Values from experiment

CdSe (P63mc): Te fraction x in CdSe1-xTex at which the CdSe-rich (wurtzite) solid solution ends and the two-phase region (x = 0.35 to 0.45) begins, from EMF-measured CdTe activities in Te-saturated alloys at 720-840 K; the activities deviate positively from Raoult's law by measurement -> value 0.35 mole fraction CdTe